| Crystal | Eg (eV) |
|---|---|
| PbBi₄Te₇ | 0.2 |
| BaBiSe₃ | 0.9 |
| BiRh | 0 |
| Bi₂Pt | 0 |